HgSn is a metallic conductor, and has no band gap.

The accepted value for the band gap of Pb0.97Sn0.03Se is about 0.24 eV.

Cu1.85Zn0.66Cd0.44SnS4.1 is a semiconductor with a band gap of 1.41 eV.

Bismuth pyrostannate has a band gap of 2.75 eV.

With a band gap of about 3.4 eV, tin dibromide (SnBr2) is a wide-gap material.

Li2SnS3 has a 2.38 eV band gap.

For Tl0.8In0.8Sn0.2Se2, $E_g$ = 1.79 eV.

It takes approximately 2.9 eV to lift an electron across the band gap of tritin tetroxide (Sn3O4).

SrZnSnSe4 is characterized by a band gap of around 2.14 eV.

For InTlSnS4, the band gap is 1.8 eV.